CdGeAs2 (I-42d, at 4000 nm, in the basal plane) | measured | refractive index 3.544
Y3Al5O12 (Ia-3d, at 1086.7 nm) | measured | refractive index 1.815
BaFCl (P4/nmm, powder, at 589 nm, along c) | measured | refractive index 1.648
Na2CrO4 (Cmcm, powder, at 589 nm, least principal value) | measured | refractive index 1.765
Cd(NH3)2Cl2 (Cmm2, at 589 nm, least principal value) | measured | refractive index 1.656
CaMg0.97Fe0.03SiO4 (Pnma, at 589 nm, least principal value) | measured | refractive index 1.641
CaWO4 (I41/a, at 2000 nm, along c) | measured | refractive index 1.8924
Cs2SO4 (Pnma, powder, at 589 nm, greatest principal value) | measured | refractive index 1.572